The valence and conduction bands of Cs2NaLa0.995Ce0.005Br6 are separated by approximately 5.95 eV.

It takes 4.03 eV to lift an electron across the energy gap of Cs2SnCl4.86Br1.14.

RbPb2Cl2Br3 is known to have an energy gap of 3.62 eV.

CsCu2Br3 possesses an energy gap of about 3.89 eV.

Ag6PS5Br is known to have an energy gap of 1.95 eV.

Cesium bismuth bromide is a semiconductor. Its energy gap is 2.54 eV.

For lanthanum(III) bromide, Eg = 5.3 eV.

RbPb2Br4I exhibits an energy gap of 2.94 eV.

The energy gap of Cs3Bi2Br6.75Cl2.25 is about 2.67 eV.

The energy gap in stannous bromide (SnBr2) amounts to 3.4 eV.